The gap of Cs₂Sn₂IBr₅ (1.71 eV) is narrower than that of AgBr0.75I0.25 (2.45 eV). The gap in CsBr amounts to about 7.3 eV. The conduction band of Cs₂SnI₃Br₃ lies about 1.43 eV above its valence band. CsPbBr₂Cl's gap is approximately 2.57 eV. How wide is the gap in AgBr? It's about 2.6 eV. For CsEuBr₃, E_g = 2.9 eV. Cs₂AgSbBr₆ is a semiconductor whose gap is around 1.64 eV. K₂PdBr₄ (E_g = 1.82 eV) is a semiconductor. The accepted value for the gap of La₃AsS₅Br₂ is about 2.83 eV.